Table 6. Band-gap energy of some solids
Material	E_g (eV)
TlV6S8	0
NaAsS2	2.23
BaHf0.331Zr0.669S3	1.88
Zn3(PS4)2	3.3
SrCuSF	3.1
SrZnSnS4	2.83
Ti2SC	0
Cu0.59Ga0.575Ge0.42S2	2.41
CsYSiS4	3.8
arsenious sulfide	2.5